Pb0.975Na0.025Se0.5S0.25Te0.25
Band gap: 0.28 eV

AgPbBiSe3
Band gap: 0.48 eV

Pb0.83Sn0.17Se
Band gap: 0.11 eV

Pb2As2S5
Band gap: 1.64 eV

PbSnS2
Band gap: 1.05 eV

RbPb2Br5
Band gap: 3.51 eV

PbO (tetragonal)
Band gap: 1.9 eV

PbGa2S4
Band gap: 2.38 eV

Pb14As6S23
Band gap: 1.38 eV

Pb2P2Se6
Band gap: 1.88 eV